- Bi2PdO4 (I4cm): unit cell (measured) a = 8.623 Å, c = 5.909 Å, 15.69 Å³ per atom
- NdH6C5O7 (P-1, 291 K): unit cell (measured) 10.14 Å³ per atom
- Sr3MgIrO6 (R-3c, powder): unit cell (measured) a = 9.666 Å, c = 11.103 Å
- Zr2InCo2 (P4/mbm, powder): unit cell (measured) a = 7.205 Å, c = 3.316 Å
- Ce5Mg41 (I4/m): unit cell (measured) a = 14.78 Å, c = 10.43 Å, 24.77 Å³ per atom
- SrPd2 (Fd-3m, powder): unit cell (measured) a = 7.826 Å
- CeCu2Si0.294Ge1.706 (I4/mmm, 1.6 K): unit cell (measured) a = 4.118 Å, c = 10.068 Å
- BaDyCo4O7 (P31c, polycrystal): unit cell (measured) a = 6.312 Å, c = 10.245 Å
- Cs(SbS2)2 (P-1): unit cell (measured) c = 9.577 Å
- SrTm2O4 (Pnma): unit cell (measured) a = 10.008 Å, b = 3.377 Å, c = 11.817 Å, 14.26 Å³ per atom
- GeSe (Pnma): unit cell (measured) a = 10.79 Å, b = 3.82 Å, c = 4.38 Å, 22.57 Å³ per atom
- C6H2O6N3Cl (P21/c): unit cell (measured) 12.88 Å³ per atom